Zr2Ni7 (C2/m) | lab-measured | unit cell 12.8 Å³ per atom
Sr2Mn3As2O2 (I4/mmm, powder) | lab-measured | unit cell a = 4.14 Å, c = 18.82 Å
BaZnP2O7 (P-1) | lab-measured | unit cell 13.0 Å³ per atom
NaMgF3 (Pnma, 25 K) | lab-measured | unit cell a = 5.48 Å, b = 7.63 Å, c = 5.33 Å, 11.1 Å³ per atom
TiRuP (P-62m, powder) | lab-measured | unit cell c = 3.54 Å
Al0.52Ga1.48O3 (R-3c) | lab-measured | unit cell a = 4.92 Å, c = 13.36 Å
La3Ni2O7 (Cmcm, Ruddlesden-Popper bilayer (2222), Cmcm setting, 300 K) | lab-measured | unit cell a = 20.53 Å, b = 5.45 Å, c = 5.39 Å
K2SiH6 (Fm-3m, powder) | lab-measured | unit cell a = 7.84 Å
NaFe2PbF9 (C2/c, powder) | lab-measured | unit cell a = 7.31 Å, b = 12.56 Å, c = 7.64 Å
CuCN9H7 (C2/c, 293 K) | lab-measured | unit cell 9.3 Å³ per atom
GdSn1.17Ge0.83 (Cmcm, 120 K) | lab-measured | unit cell a = 4.3 Å, b = 16.44 Å, c = 4.09 Å
DyNiGe (Pnma, 293 K) | lab-measured | unit cell a = 6.89 Å
K2ThAs2O8 (P21/c, 293 K) | lab-measured | unit cell 15.0 Å³ per atom
C10H7N (P21/c, 180 K) | lab-measured | unit cell a = 5.92 Å, b = 12.03 Å, c = 11.03 Å
MnFe2O4 (Fd-3m, nanostructure) | lab-measured | unit cell a = 8.49 Å
Bi7Te3 (R-3m, powder) | lab-measured | unit cell c = 119.04 Å